Nb3Au is a metallic conductor, and has no gap.

Take the gap of NiNb2O6 to be approximately 2.2 eV.

Nb3Se4 is a metal ($E_g$ = 0 eV).

NiNb3S6 is a metallic conductor, and has no gap.

Consider SrBi2Nb2O9, which has a gap of approximately 3.43 eV.

NbN0.8 is a metal ($E_g$ = 0 eV).

NbC0.5 is a metal, with no gap.

The valence and conduction bands of Ca2Nb2O7 are separated by 4.3 eV.

Nb3Al has no gap: it is a metal.

Lu3NbO7 is known to have a gap of approximately 3.8 eV.